Ba2CoWO6 (Fm-3m, powder, cubic double perovskite, rock-salt ordered, for Co, 2 K) by measurement -> ordered moment 2 μB